Reported measurements

- Cd3As2 (I41/acd, a Dirac semimetal, at 10 to 80 K, by angle-resolved photoemission, on a single crystal): band topology (measured) touching